{"formula": "CaF2 (Fm-3m, 300 K): Pressure at which fluorite CaF2 transforms to the cotunnite-type (Pnma) phase on compression at 300 K in argon, ±0.3 GPa (the Pnma phase persists down to 5 GPa on decompression)", "source": "lab-measured", "value [GPa]": 9.6}
{"formula": "SnSe2 (P-3m1): Pressure above which compressed SnSe2 turns from insulating to metallic (gap closure) in electrical resistance, under conditions described as non-hydrostatic at that pressure", "source": "lab-measured", "value [GPa]": 15.2}
{"formula": "I2O5 (P21/c): Pressure at which ambient-pressure monoclinic I2O5 undergoes its first phase transition on compression (applied pressure, positive is compressive; not biaxial strain)", "source": "lab-measured", "value [GPa]": 5}
{"formula": "C2H10N2O5 (P21212): Hydrostatic pressure at which negative linear compressibility sets in for ammonium oxalate monohydrate: below it all three axes shrink, above it one axis lengthens with rising pressure, without a phase transition", "source": "lab-measured", "value [GPa]": 5.1}
{"formula": "CuIr2S4 (Fd-3m, powder, orthorhombic Phase IV, 300 K): Phase III (triclinic) to Phase IV (orthorhombic)", "source": "lab-measured", "value [GPa]": 17.5}
{"formula": "Al (Fm-3m): Onset pressure of the hcp to bcc transition of Al (fcc at ambient pressure) under nanosecond ramp compression, which also heats the sample (lowest stress at which bcc is seen; uncertainty 12 GPa; bcc persists to 475 GPa)", "source": "lab-measured", "value [GPa]": 321}
{"formula": "Ga2Au (Fm-3m): Pressure above which cubic fluorite-type AuGa2 transforms on compression to a distorted form of the CaF2 structure, seen by synchrotron X-ray diffraction", "source": "lab-measured", "value [GPa]": 7}
{"formula": "PtSe2 (P-3m1): Pressure at which the Eg Raman mode of PtSe2 is seen to split on compression at room temperature, read by the authors as a lowering of the lattice symmetry; both Eg and A1g harden with pressure (measured up to 25 GPa)", "source": "lab-measured", "value [GPa]": 4.3}
{"formula": "ZnSe (P63mc): Elastic constant c44, in cubic axes, of ZnSe in the zinc-blende form instead of wurtzite (the zinc-blende value itself, not a difference)", "source": "lab-measured", "value [GPa]": 40.6}
{"formula": "GaAs (F-43m): Pressure at which zinc blende GaAs is seen to transform, on compression, to GaAs-II (an orthorhombic distortion of rocksalt, not ideal rocksalt); an upstroke value, not the equilibrium pressure", "source": "lab-measured", "value [GPa]": 16.6}
{"formula": "Fe3P (I-4, polycrystal): Pressure (diamond anvil cell compression, not uniaxial stress) at which the main collapse of the ordered Fe moment begins at room temperature; most of the magnetism is lost between this pressure and 24.8 GPa", "source": "lab-measured", "value [GPa]": 21.5}
{"formula": "Fe (Im-3m, 300 K): Elastic constant C33 of iron after the change from bcc to hcp (epsilon), under 33 GPa of pressure at 300 K; the value for the hcp phase itself, not a difference", "source": "lab-measured", "value [GPa]": 660}
{"formula": "Te (P3121, trigonal Te-I, 300 K): semiconductor to semimetal transition (gap closure) within Te-I", "source": "lab-measured", "value [GPa]": 3.1}
{"formula": "V3O5 (P2/c, monoclinic Magneli phase, insulating P2/c to metallic phase, 300 K): insulator-to-metal transition at room temperature, from discontinuity of reflectivity at 1600 cm-1", "source": "lab-measured", "value [GPa]": 6}
{"formula": "BaTiSi3O9 (P-6c2, low-pressure hexagonal to high-pressure trigonal): second-order P-6c2 to P31c transition", "source": "lab-measured", "value [GPa]": 4.24}
{"formula": "Ti (P63/mmc, 300 K): Elastic constant C66 of Ti after the change from hcp to the omega phase (P6/mmm), near 300 K; the omega phase's own value, not a difference (hcp Ti: 35.2 GPa)", "source": "lab-measured", "value [GPa]": 44.4}
{"formula": "SbO2 (C2/c, powder, 296 K): Bulk modulus of monoclinic beta-Sb2O4, -V dP/dV at zero pressure, from the volume's fall under quasi-hydrostatic (not uniaxial) pressure at room temperature; Birch-Murnaghan fit with K' fixed at 4", "source": "lab-measured", "value [GPa]": 105}
{"formula": "MgZn2O3 (P63mc, film): Hydrostatic pressure of the wurtzite to rock-salt transition at the Mg-rich end (x = 0.34) of a series of Zn1-xMgxO epitaxial layers, in which it falls with x from 12.6 GPa in ZnO", "source": "lab-measured", "value [GPa]": 5.9}
{"formula": "InN (P63mc): Resistance of the wurtzite cell volume to hydrostatic compression, -V dP/dV at zero pressure (bulk modulus), from an equation-of-state fit to volume against pressure", "source": "lab-measured", "value [GPa]": 125.5}
{"formula": "TiClO (Pmmn, powder, 295 K): Linear modulus (inverse linear compressibility) of the in-plane a axis of TiOCl (3.79 A, across the Ti chains) under hydrostatic pressure, not biaxial strain, in the orthorhombic phase below 9.5 GPa at room temperature, uncertainty 30 GPa; positive means the axis shortens under pressure", "source": "lab-measured", "value [GPa]": 590}
{"formula": "Fe3P (I-4, polycrystal): Pressure (diamond anvil cell compression, not uniaxial stress) at which the ferromagnetic hyperfine splitting of Fe has completely vanished at room temperature", "source": "lab-measured", "value [GPa]": 31.6}
{"formula": "CaF2 (Fm-3m, powder, 295 K): Pressure at which cubic CaF2 begins to transform to the orthorhombic PbCl2-type (cotunnite) phase on hydrostatic compression in helium at room temperature, marked by the first Raman modes of the new phase", "source": "lab-measured", "value [GPa]": 7.5}
{"formula": "CoPdO2 (R-3m, powder): Resistance of the cell volume to hydrostatic pressure, as the zero-pressure bulk modulus B0 = -V dP/dV, fitted to X-ray cell volumes below 10 GPa; a shrinks faster than c, so c/a rises with pressure", "source": "lab-measured", "value [GPa]": 224}
{"formula": "EuCo2P2 (I4/mmm, ThCr2Si2-type tetragonal to collapsed tetragonal): tetragonal to collapsed tetragonal, first order, with Eu valence change", "source": "lab-measured", "value [GPa]": 3}
{"formula": "B13N2 (R-3m, powder, 295 K): Zero-pressure bulk modulus, -V dP/dV, from a Murnaghan fit of cell volume against quasi-hydrostatic pressure up to 30 GPa at room temperature, with its pressure derivative fixed at 4.0", "source": "lab-measured", "value [GPa]": 205}
{"formula": "SiC (F-43m, 6-layer polytype, powder, 1763 K): Pressure at which rocksalt SiC formed from zinc-blende SiC under laser heating to about 1763 K (forward transition, kinetically hindered)", "source": "lab-measured", "value [GPa]": 62.4}
{"formula": "GaAs (P63mc, nanostructure): Young's modulus along the [0001] stacking axis of GaAs in the defect-free wurtzite structure (the starting phase, before any change of stacking), from the diameter dependence of nanowire moduli with the native oxide's share removed", "source": "lab-measured", "value [GPa]": 145}
{"formula": "AlSb (F-43m): Equilibrium pressure of the first-order transition of AlSb from zinc blende to its high-pressure phase (indexed as beta-Sn by the source), from loading and unloading runs (±2 GPa)", "source": "lab-measured", "value [GPa]": 5.3}
{"formula": "Ba(AsPd)2 (I4/mmm, powder, 295 K): Highest pressure measured, up to which BaPd2As2 keeps its tetragonal I4/mmm symmetry at room temperature (a lower bound on any symmetry-changing transition)", "source": "lab-measured", "value [GPa]": 30.3}
{"formula": "HBr (Cmc21, 295 K): Pressure at which compressed HBr passes from the ordered Cmc2_1 phase III to phase IV, in which the hydrogen bonds are symmetric, at room temperature", "source": "lab-measured", "value [GPa]": 39}
{"formula": "TiSi2 (Fddd, powder): Volume compression of C54 TiSi2 under pressure: zero-pressure bulk modulus B0 = -V dP/dV from a Birch-Murnaghan fit to pressure-volume data up to about 52 GPa at ambient temperature (positive: the cell shrinks)", "source": "lab-measured", "value [GPa]": 155}
{"formula": "BaFeO3 (Pm-3m, powder): Approximate pressure at which the gap of cubic BaFeO3 closes on compression: semiconducting below it, a ferromagnetic metal above it", "source": "lab-measured", "value [GPa]": 30}